Going from CsDyZnS3 to Cs2NaLa0.995Ce0.005Br6, the band gap rises from 3.84 eV to 5.95 eV.

The band gap of CsSc(SeO3)2 is approximately 5.2 eV.

CsCl's band gap is around 8.3 eV.